The band gap of Ta0.5Hf0.5N0.5O1.5 is about 2.27 eV. HfOs2 is a metal, with no band gap. Li2HfTeO6 is a wide-gap material with a band gap of 3.98 eV. HfV2 is a metal (E_g = 0 eV).